Rb3Ti3P5O20 is a wide-gap material with a band gap of about 3.54 eV. CeTi2O6 is a semiconductor. Its band gap is 2.7 eV. Consider Na2La2Ti3O10, which has a band gap of 3.5 eV. Pb2Ti4O9F2 is a semiconductor with a band gap of approximately 3.0 eV.